LaBr3 has a band gap of 5.3 eV.

H4Pb3C4Br4O4 is a wide-gap material. Its band gap is about 3.71 eV.

Cs2InAgBr6 is a semiconductor. Its band gap is approximately 2.36 eV.

With a band gap of 2.47 eV, Cs3Bi1.2Sb0.8Br9 is a semiconductor.

CsCu2Br3 is a wide-gap material with a band gap of 3.89 eV.

It takes 1.87 eV to lift an electron across the band gap of CsSnCl0.3Br2.7.

CsBr's band gap is about 7.3 eV.

The valence and conduction bands of ScBr3 are separated by 3.5 eV.

CrSBr and NiBr2 have band gaps of 1.5 and 3.5 eV, respectively.